Reported measurements

Fe5SiB2 (I4/mcm): Spin-reorientation temperature of the ferromagnet with 15% of the Si replaced by Ge (Fe5Si0.85Ge0.15B2), down from 172 K in undoped Fe5SiB2 | measured | value 101 K
MnTe2 (Pa-3): Néel temperature of MnTe2, below which the Mn moments order as a non-collinear antiferromagnet (magnetic space group Pa-3, moments along the four <111> body diagonals) | measured | value 86.5 K
ZrO2 (P21/c, polycrystal): Start temperature on heating (As) of the monoclinic-to-tetragonal martensitic transformation in ZrO2 with 2% of Zr replaced by Gd (2 mol% GdO1.5); it falls as Gd is added | measured | value 1075 K
Fe (Im-3m): Ferromagnetic Curie temperature (approximate) of metastable bcc Fe with 10 at.% of the Fe replaced by Ag | measured | value 900 K
MnPt3 (Pm-3m, polycrystal): Chemical order-disorder temperature of Mn0.5Cu0.5Pt3 (half of the Mn in MnPt3 replaced by Cu): disordered fcc above, Cu3Au-type (L1_2) order below | measured | value 1241 K
NaFeAs (P4/nmm): Antiferromagnetic (spin-density-wave) ordering temperature with 1.0% of the Fe in NaFeAs replaced by Co (down from 41.5 K in undoped crystals of the same study) | measured | value 35 K
Mn2AlB2 (Cmmm): Néel temperature (antiferromagnetic order) with 64% of the Mn replaced by Fe | measured | value 320 K
Mg(MnSn)6 (P6/mmm): Ferromagnetic Curie temperature of unsubstituted MgMn6Sn6 (no Sn replaced by Ge, x = 0) | measured | value 290 K